What is the gap of germanium diarsenide? It is 1.06 eV.

La2Rh3Ge5 has a gap of 0 eV. It is a metal.

Ba3GeS5 exhibits a gap of about 3.0 eV.

How wide is the gap in Ru2Ge3 (high-temperature)? It's around 0.34 eV.

LaPt4Ge12 is metallic, so its gap is 0 eV.

ScPdGe is a metallic conductor, and has no gap.

With a gap of around 0.7 eV, germanium telluride is a semiconductor.

Ag4Ge is a metal, with no gap.

SrGeOS2 has a wider gap (3.9 eV) than EuCdGeSe4 (2.25 eV).